| Material | Band gap (eV) |
|---|---|
| CeIn3 | 0 |
| CeZn3P3 | 0.37 |
| CePt2In7 | 0 |
| CeRhGe3 | 0 |
| Ce4Se3O4 | 1.69 |
| CeCd3P3 | 0.75 |
| CeNbO4 | 3.25 |
| CeCoGe2 | 0 |
| CeAuAl3 | 0 |
| CeGa2 | 0 |